Reported measurements

According to lab measurements, K2CaC2O6 (R-3m) has a unit cell of a = 5.382 Å, c = 18.156 Å, 13.80 Å³ per atom.

According to lab measurements, NaC5P2O11N2H17 (P-1, 193 K) has a unit cell of 8.98 Å³ per atom.

In the laboratory, H2C3NO (Fdd2) shows a unit cell of a = 15.044 Å, b = 32.288 Å, c = 5.288 Å, 11.47 Å³ per atom.

According to lab measurements, Ir0.5Pt0.5 (Fm-3m) has a unit cell of a = 3.874 Å.